What is the energy gap of Sn2SbS1.8Se0.2I3? It is approximately 1.6 eV.

U2SnRh2 has an energy gap of 0 eV. It is a metal.

The energy gap of CsBa2SnS4Cl is approximately 2.6 eV.

Nb6Sn5 has no energy gap: it is a metal.